BeGeN₂
Band gap: 4.9 eV

Ho(FeGe)₂
Band gap: 0 eV

SrPtGe₃
Band gap: 0 eV

GeSe₂
Band gap: 2.5 eV